With a band gap of about 0.5 eV, Ga0.75In0.25Sb is a semiconductor.

What is the band gap of Al0.4Ga0.6Sb? It is approximately 1.16 eV.

Cs3Sb is a semiconductor with a band gap of 1.6 eV.

Take the band gap of PbBi0.4Sb1.6Te4 to be 0.16 eV.

TaFeSb (Eg = 0.53 eV) is a semiconductor.

The band gap in La2S3 amounts to about 2.8 eV.

Ag2ZnSiS4 (Eg = 3.28 eV) is a wide-gap material.

It takes 2.44 eV to lift an electron across the band gap of Cs2SnS14.

The accepted value for the band gap of PuS is 0.24 eV.

Cu6PS5Cl has a band gap of around 2.22 eV.